For PrMo6Se8, the band gap is zero. The band gap of BMo2 is 0 eV, as it is metallic. For Mo3Os, the band gap is zero. Mo0.8Rh0.2 has a band gap of 0 eV. It is a metal. The band gap of MoRuP is 0 eV, as it is metallic. YbMo6Se8 is a metal (E_g = 0 eV). For Be22Mo, the band gap is zero. Molybdenum mononitride (MoN) has no band gap: it is a metal. Silver dimolybdate (Ag2Mo2O7) is a semiconductor. Its band gap is around 2.63 eV. Magnesium molybdate (MgMoO4) has a band gap of 4.97 eV.